{"formula": "In2O3 (Ia-3, powder): Ionisation (activation) energy of the neutral shallow donor formed by muonium, the light analogue of hydrogen, in In2O3, at infinite dilution: 47 ± 6 meV, positive meaning a level below the conduction band minimum. The authors put the donor depth between this value and twice it (94 meV). The muon's site was not determined", "source": "measured", "value [meV]": 47}
{"formula": "CrAgSe2 (R3m, powder): Approximate Heisenberg exchange constant Jab between nearest Cr spins (S = 3/2) within a plane, fitted to the measured spin-wave spectrum (positive is ferromagnetic)", "source": "measured", "value [meV]": 2.1}
{"formula": "SiP2 (Pnma): Redshift of the lowest bright (A) exciton peak on warming from 5.5 K to 300 K (approximate)", "source": "measured", "value [meV]": 90}
{"formula": "GaAs (F-43m): Ionisation energy of the dilute Ge acceptor (Ge on an As site) in GaAs, measured upward from the valence band edge, by low-temperature photoluminescence", "source": "measured", "value [meV]": 40.4}
{"formula": "AlN (P63mc, film): Ionisation energy of the shallow Ge donor in AlN (depth below the conduction band, about 80 meV), from temperature-dependent conductivity, at about 1e19 Ge per cm3; a metastable shallow state obtained by implantation", "source": "measured", "value [meV]": 80}
{"formula": "BiI (C2/m, 316 K): Bulk band gap of high-temperature beta-Bi4I4 (C2/m, single-layer stacking) at the M-bar point of (001) at 316 K, 125 meV; alpha-Bi4I4 (C2/m, double-layer stacking) has about 170 meV at 80 K in the same study, so the gap is about 45 meV narrower in beta (the temperature difference included)", "source": "measured", "value [meV]": 125}
{"formula": "SnSe2 (P-3m1, polycrystal): Donor ionisation energy (depth below the conduction band edge, positive) in SnSe2 with Cl on 0.2% of Se sites (nominal), 9e18 electrons per cm3 at 300 K, just short of the metallic transition; the undoped sample gave 13.97 meV", "source": "measured", "value [meV]": 3.77}
{"formula": "WS2 (P63/mmc, film, 2 layers): Zero-phonon energy of the occupied in-gap level of an isolated, negatively charged C atom on an S site in bilayer WS2, relative to the Fermi level set by the graphene/SiC substrate (negative is below it)", "source": "measured", "value [meV]": -210}
{"formula": "CdTe (F-43m): Ionisation energy of the phosphorus acceptor in CdTe (level above the valence band maximum), about 40 meV, from temperature-dependent Hall data at doping of order 2e17 cm-3", "source": "measured", "value [meV]": 40}
{"formula": "SrTiO3 (Pm-3m, film, 40 nm, 20 K): Approximate depth below the Fermi level of the top edge of the occupied V 3d states in insulating SrTiO3 with 40% of Ti replaced by V (positive means below the Fermi level)", "source": "measured", "value [meV]": 100}
{"formula": "FeSi (P213, powder, 100 K): Mean phonon energy (neutron-weighted density of states, 100 K) of FeSi with 10% of the Fe replaced by Os, down from 33.8 meV in undoped FeSi", "source": "measured", "value [meV]": 33.1}
{"formula": "NiO (Fm-3m, 78 K): Ferromagnetic exchange constant J1 between nearest Ni neighbours (90° Ni-O-Ni path), fitted to spin waves at 78 K; energy J Si·Sj per pair with S = 1, negative favouring parallel spins", "source": "measured", "value [meV]": -1.37}